formula	magnetic order (measured)
GdScGe (I4/mmm)	ferromagnetic
NbFeSb (F-43m, down to 7 K, by Mössbauer spectroscopy, on a powder)	none